[experimental] Mn(GaSe2)2 (I-4, 300 K): Mode Grüneisen parameter (-dln ω/dln V) at 300 K of the E Raman mode numbered 11 of the 13 between 60 and 300 cm-1; for a change of volume (hydrostatic, not biaxial strain); positive means the mode stiffens on compression: value = 1.1 dimensionless
[experimental] ZrB12 (Fm-3m, 300 K): Isothermal mode Grüneisen parameter, B0 dln(omega)/dP with B0 = 234 GPa, of the lowest acoustic-phonon peak (near 100 cm-1) in the disorder-activated one-phonon Raman spectrum, under pressure up to 4 GPa (not biaxial strain) at 300 K; positive means the phonon stiffens on compression; uncertainty 0.4: value = 5.3 dimensionless
[experimental] K (Im-3m, 298 K): Thermodynamic Grüneisen parameter of bcc K at 298 K under 5 kbar of hydrostatic pressure (V/V0 = 0.889); down from 1.27 at zero pressure: value = 1.02 dimensionless
[experimental] MgB2 (P6/mmm, powder, 295 K): Mode Grüneisen parameter K0 dln(frequency)/dP of the broad Raman band at 620 cm-1 assigned to the E2g boron stretching mode (positive means it stiffens under hydrostatic pressure), up to 15 GPa at room temperature, with K0 = 155 GPa: value = 2.9 dimensionless